Laboratory data

CaF2 (Fm-3m, (111) face, 77 K): Surface energy of the CaF2 (111) face, from quantitative cleavage at -196 °C (energy cost per unit area of new surface, positive) | measured | value 450 erg/cm2